{"formula": "Nb (Im-3m, 298.15 K)", "source": "lab-measured", "heat capacity [J/(mol K)]": 25}
{"formula": "Sr2NiMoO6 (I4/m, 298.15 K)", "source": "lab-measured", "heat capacity [J/(mol K)]": 202}
{"formula": "CdO (Fm-3m, 300 K)", "source": "lab-measured", "heat capacity [J/(mol K)]": 44}
{"formula": "AgIO3 (Pca21, 298.15 K)", "source": "lab-measured", "heat capacity [J/(mol K)]": 103}
{"formula": "V2O5 (Pmmn, 298.15 K)", "source": "lab-measured", "heat capacity [J/(mol K)]": 128}
{"formula": "Dy2Ge2O7 (P41212, polycrystal, 298 K)", "source": "lab-measured", "heat capacity [J/(mol K)]": 229}
{"formula": "Ti0.33333Si0.66667 (Fddd, 298.15 K)", "source": "lab-measured", "heat capacity [J/(mol K)]": 22}
{"formula": "Al2SiO5 (Pnma, 298.15 K)", "source": "lab-measured", "heat capacity [J/(mol K)]": 124}
{"formula": "U3Si2 (P4/mbm, ceramic, tetragonal U3Si2, 300 K)", "source": "lab-measured", "heat capacity [J/(mol K)]": 149}
{"formula": "LiI (Fm-3m, 298.15 K)", "source": "lab-measured", "heat capacity [J/(mol K)]": 51}
{"formula": "ZnSO4 (Pnma, 298.15 K)", "source": "lab-measured", "heat capacity [J/(mol K)]": 99}
{"formula": "KNO3 (Pnma, 298.15 K)", "source": "lab-measured", "heat capacity [J/(mol K)]": 96}